Measured properties

- Al2CuO4 (Fd-3m, powder): Degree of spinel inversion (share of tetrahedral sites held by Al) in Cd-free CuAl2O4, the x = 0 reference of the CdxCu1-xAl2O4 series: 35%, which rises to 43% when half the Cu is replaced by Cd: value (lab-measured) 35 % inversion